Table 2. Bandgap of some solids
Material	E_g (eV)
Zr4Al3	0
AlPO4	8.1
Ta4AlC3	0
YbAlO3	5.0
Pd2ZrAl	0
LuAl3	0
AlSnBO4	3.73
BaAl2O4	5.8
ZrAl	0
Li3AlP2	2.75